Reported measurements

Measurements on Ho3CoGaS7 (P63, powder) yield a unit cell of a = 9.506 Å.
Measurements on Mn0.94Ge0.82Bi2.02Te5 (P-3m1) yield a unit cell of a = 4.284 Å, c = 17.223 Å.
Measurements on H3C6SeSN2Cl (P21/c, 293 K) yield a unit cell of 14.27 Å³ per atom.
By experiment, one obtains for Cu2FeSiS4 (Pmn21, powder, 2 K) a unit cell of a = 7.412 Å, b = 6.397 Å, c = 6.135 Å.
Measurements on Fe0.911Si1.755Al0.245 (P4/mmm) yield a unit cell of a = 2.711 Å.
Measurements on LiTiCrO4 (Fd-3m, powder, cubic spinel) yield a unit cell of a = 8.318 Å.
By experiment, one obtains for La3CI5 (P-1) a unit cell of a = 7.955 Å.
By experiment, one obtains for PbCu3Ru4O12 (Im-3) a unit cell of a = 7.472 Å.
Measurements on NaTiSi2O6 (C2/c, 200 K) yield a unit cell of 10.93 Å³ per atom.
By experiment, one obtains for GeH12C6Se2Cl2 (Cmc21, 120 K) a unit cell of a = 9.049 Å, b = 11.602 Å, c = 10.61 Å, 12.11 Å³ per atom.
Measurements on BaMn2Sb2 (I4/mmm, tetragonal ThCr2Si2-type, 300 K) yield a unit cell of a = 4.397 Å, c = 14.33 Å.
Measurements on C7H13CdCl4N (P21/c, 293 K) yield a unit cell of 11.71 Å³ per atom.
Measurements on BaMnB2O5 (P21/c, monoclinic layered pyroborate, P21/c setting, 300 K) yield a unit cell of a = 8.287 Å, b = 8.657 Å, c = 6.526 Å.
By experiment, one obtains for UIr2Si2 (P4/nmm) a unit cell of c = 9.783 Å.
By experiment, one obtains for CO2N2Cl (P21/c, 150 K) a unit cell of 14.42 Å³ per atom.
By experiment, one obtains for C7H9O5S (P-1, 150 K) a unit cell of 10.36 Å³ per atom.
By experiment, one obtains for WB2 (P63/mmc, powder, 300 K) a unit cell of a = 2.981 Å.
Measurements on KCoSO4F (Pna21, 295 K) yield a unit cell of a = 13.051 Å, b = 6.497 Å, c = 10.718 Å, 14.20 Å³ per atom.
By experiment, one obtains for Mg3V2O8 (Cmce, powder) a unit cell of a = 6.061 Å, b = 11.44 Å, c = 8.312 Å.
By experiment, one obtains for Cs2CuCl3.2Br0.8 (Pnma) a unit cell of a = 9.859 Å, b = 7.64 Å, c = 12.491 Å.
By experiment, one obtains for Cs2TeBr6 (Fm-3m) a unit cell of a = 10.873 Å, 35.71 Å³ per atom.
Measurements on YH2 (Fm-3m) yield a unit cell of a = 5.205 Å.
Measurements on Nd2MoSe2O10 (P-1, 293 K) yield a unit cell of 14.46 Å³ per atom.
Measurements on OsF5 (P21/c) yield a unit cell of 13.53 Å³ per atom.